Measured properties

[measured] Rh2CoSb (I4/mmm, tetragonal D0_22 Heusler): magnetic order = ferromagnetic
[measured] HoCrO3 (Pnma, of the Cr moments, canted, at low temperature, for Cr): magnetic order = antiferromagnetic
[measured] Yb2Ti2O7 (Fd-3m, cubic pyrochlore): magnetic order = ferromagnetic
[measured] LaNi4B (P6/mmm, by magnetic susceptibility and magnetisation): magnetic order = none
[measured] PrFe4As12 (Im-3, filled skutterudite, LaFe4P12 type): magnetic order = ferromagnetic
[measured] Dy2Mo3Si4 (P21/c, of the Dy moments, from the magnetic susceptibility, on a polycrystal, for Dy): magnetic order = antiferromagnetic
[measured] NiAg2O2 (C2/m, down to 2 K, by magnetic susceptibility, on a powder): magnetic order = antiferromagnetic
[measured] BaCoF4 (Cmc21, collinear, on a single crystal, at low temperature): magnetic order = antiferromagnetic
[measured] ErPtSi (Pnma, in a collinear pattern that doubles one cell axis, by neutron diffraction, at low temperature): magnetic order = antiferromagnetic
[measured] Ba5Cr5O14 (P-3m1, with ferromagnetic layers antiparallel to their neighbours, at 5 K, by neutron diffraction, on a powder): magnetic order = antiferromagnetic
[measured] Al2NpPd5 (I4/mmm): magnetic order = none
[measured] CeNiSb2 (P4/nmm, of the Ce moments, at low temperature, for Ce): magnetic order = ferromagnetic
[measured] HoIr2Si2 (I4/mmm, ThCr2Si2-type tetragonal): magnetic order = antiferromagnetic
[measured] EuRhIn (Pnma, at low temperature): magnetic order = ferromagnetic
[measured] NdCrGe3 (P63/mmc, of the Cr moments, by neutron diffraction, on a powder, at low temperature, for Cr): magnetic order = ferromagnetic
[measured] Ce (Fm-3m, in the α phase, by magnetic susceptibility): magnetic order = none
[measured] CoP3 (Im-3, from its diamagnetism): magnetic order = none
[measured] GdInPd (P-62m, by magnetisation measurements, at low temperature): magnetic order = ferromagnetic
[measured] HoMo6S8 (R-3, of the Ho moments, at low temperature, for Ho): magnetic order = ferromagnetic
[measured] GdInO3 (P63cm, down to 1.8 K, from the magnetisation): magnetic order = antiferromagnetic
[measured] LaMn2Si2 (I4/mmm, canted, with large antiferromagnetic components too, at 3 K, by neutron diffraction, on a powder): magnetic order = ferromagnetic
[measured] PrCrO3 (Pnma, powder, orthorhombic perovskite, 4.2 K): magnetic order = antiferromagnetic
[measured] TbSb (Fm-3m, with ferromagnetic (111) planes stacked antiparallel, by neutron diffraction, at low temperature): magnetic order = antiferromagnetic
[measured] Ni3Sn2S2 (R-3m, by magnetic susceptibility): magnetic order = none